Reported measurements

GdCo4Ni (P6/mmm) | measured | unit cell a = 4.968 Å, c = 3.979 Å
H3C5I2N (Fmm2, 148 K) | measured | unit cell a = 6.804 Å, b = 17.011 Å, c = 6.196 Å, 16.30 Å³ per atom
SrSm2Al2O7 (I4/mmm) | measured | unit cell a = 3.72 Å, c = 19.88 Å
BiAlO3 (R3c, powder) | measured | unit cell a = 5.375 Å, c = 13.391 Å
BS (R-3m, powder, rhombohedral r-BS, hexagonal setting) | measured | unit cell a = 3.059 Å, c = 20.371 Å
Mn0.5Fe0.5NiGe (P63/mmc) | measured | unit cell a = 4.07 Å, c = 5.21 Å
Ba4Nd2Cu2O9 (P-4n2) | measured | unit cell a = 12.072 Å, c = 3.874 Å, 16.60 Å³ per atom
CH(NH2)2SnI3 (Pm-3m, cubic perovskite (alpha), 298 K) | measured | unit cell a = 6.307 Å